Measurements on V3Pd (Pm-3n) yield a unit cell of a = 4.828 Å, 14.07 Å³ per atom.